Cs3ZnI5's gap is 4.33 eV.

Take the gap of KI to be 6.2 eV.

$E_g$(Sc(IO3)3) = 4.52 eV.

TlI is a semiconductor whose gap is 2.8 eV.